Experimental results

Measurements on Ga1.98Si0.02O3 (C2/m, doped, monoclinic beta, HAXPES) yield an optical gap of 4.99 eV. By experiment, one obtains for TeMo2Se3 (P63/mmc, 1 layer, photoluminescence peak) an optical gap of 1.42 eV. Measurements on Cu2V2O7 (C2/c, film, UV-vis absorption) yield an optical gap of 2.12 eV. By experiment, one obtains for RbPb2Br4I (I4/mcm, tetragonal layered, RbPb2Br5 type, optical absorption spectroscopy) an optical gap of 2.94 eV. By experiment, one obtains for Mo0.5W0.5Se2 (P63/mmc, monolayer, photoluminescence, 12 K) an optical gap of 1.65 eV. By experiment, one obtains for CaZnSO (P63mc, the peak of the host exciton's band, not its onset, at 10 K, by luminescence excitation spectroscopy, on a powder) an optical gap of 4.5 eV. Measurements on SnI2 (C2/m, the direct exciton band, at 13 K, by polarised reflectivity, on a single crystal) yield an optical gap of 2.57 eV. Measurements on CdO (Fm-3m, film, transmittance) yield an optical gap of 2.7 eV. By experiment, one obtains for Zn0.952Zr0.048O (P63mc, film, band-to-band photoluminescence) an optical gap of 3.52 eV. Measurements on Ba5(BO3)3F (Pnma, orthorhombic, Sr5(BO3)3F type, optical absorption, 300 K) yield an optical gap of 5.3 eV. By experiment, one obtains for Rb2TeBr6 (Fm-3m, powder, UV-visible absorption edge) an optical gap of 2.07 eV. Measurements on Cs3Cu2I5 (Pnma, lowest peak of the photoluminescence excitation spectrum, 300 K) yield an optical gap of 4.1 eV. By experiment, one obtains for LiNbO3 (R3c, optical absorption) an optical gap of 3.81 eV. By experiment, one obtains for GdNbO4 (C2/c, from a fit that allows for excitons, at an unstated temperature, by diffuse reflectance, on a powder) an optical gap of 4.93 eV. By experiment, one obtains for Mo0.1W0.9S2 (R3m, nanostructure, 1 layer, reflectance contrast, 295 K) an optical gap of 1.94 eV. By experiment, one obtains for Tl2TeI6 (P21/c, optical) an optical gap of 1.47 eV. Measurements on NiO (Fm-3m, at an unstated temperature, by optical reflectance) yield an optical gap of 3.8 eV. By experiment, one obtains for NaYbSe2 (R-3m, roughly, at an unstated temperature, by optical absorption) an optical gap of 1.9 eV. By experiment, one obtains for PrLuSe3 (Cmcm, at an unstated temperature, by diffuse reflectance) an optical gap of 1.56 eV. By experiment, one obtains for CeO2 (Fm-3m, from O 2p to Ce 4f states, at an unstated temperature, by diffuse reflectance) an optical gap of 3.25 eV. By experiment, one obtains for Ca2CdP2 (Cmc21, at an unstated temperature, by optical measurements) an optical gap of 1.98 eV. Measurements on EuTe (Fm-3m, roughly, at 1.8 K, by optical absorption, on a film) yield an optical gap of 2.25 eV. By experiment, one obtains for KI (Fm-3m, lowest absorption peak) an optical gap of 5.8 eV. Measurements on BaAg2SnS4 (I222, at room temperature, by diffuse reflectance, on a polycrystalline sample) yield an optical gap of 1.77 eV. Measurements on KSnAsS5 (Pbam, at an unstated temperature, by diffuse reflectance, on a powder) yield an optical gap of 2.11 eV. By experiment, one obtains for In1.814Sn0.186O3 (Ia-3, doped, polycrystalline In2O3, UV-Vis-NIR spectrophotometry) an optical gap of 3.7 eV. Measurements on LiSi2N3 (Cmc21, the energy of exciton creation, at an unstated temperature, by diffuse reflectance) yield an optical gap of 6.4 eV. Measurements on BiS2 (C2/m, at an unstated temperature, by UV-Vis-NIR spectroscopy) yield an optical gap of 1.1 eV. Measurements on BiOF (P4/nmm, from a Tauc plot for an indirect gap, at an unstated temperature, by diffuse reflectance, on a powder) yield an optical gap of 3.67 eV. Measurements on WSe2 (P-6m2, film, 1 layer, micro-photoluminescence, 12 K) yield an optical gap of 1.74 eV. By experiment, one obtains for CuGa0.5Cr0.5O2 (R-3m, rhombohedral delafossite, UV-Vis transmittance, 300 K) an optical gap of 3.13 eV. By experiment, one obtains for TaIrSn (F-43m, diffuse reflectance) an optical gap of 2.4 eV.